| Material | Forbidden gap (eV) |
|---|---|
| CaMgSi | 0.26 |
| LaMg₆Ga₆S₁₆ | 3.0 |
| CsMg0.25W1.75O6 | 3.5 |
| Mg₂Si | 0.78 |
| Mg₃Sb₂ | 0.82 |
| LiMgVO₄ | 3.43 |
| MgZn₃Te₄ | 2.4 |
| CaMgZnN₂ | 2.45 |
| MgGa₂Se₄ (I-4) | 2.96 |
| Cu₂MgSnS₄ | 1.6 |